It takes around 2.49 eV to lift an electron across the band gap of BaAu2S2.

Ba3Fe2O5Cu2S2 (Eg = 1.03 eV) is a semiconductor.

NaInS1.5Se0.5 is characterized by a band gap of about 2.89 eV.

Eg(Cu2BaSnSe2S2) = 1.63 eV.

The band gap in CsBaAsS4 amounts to 2.91 eV.

The band gap in Gd2S3 amounts to around 2.55 eV.